| composition | unit cell, experimental |
|---|---|
| CeAl5Ni2 (Immm) | a = 3.988 Å, b = 7.006 Å, c = 9.566 Å, 16.70 Å³ per atom |
| Ga0.05V2Al20 (Fd-3m, doped, Mg3Ge2Al18-variant, cubic, 300 K) | a = 14.512 Å |